As measured, LiAl(SiO3)2 (C2/c) is found to have an elastic constant C15 of 27 GPa.